The accepted value for the bandgap of RhTeCl is 0.7 eV.

Sc6RhTe2 is metallic, so its bandgap is 0 eV.

RhY3 is a metallic conductor, and has no bandgap.

RhBe2 is a metallic conductor, and has no bandgap.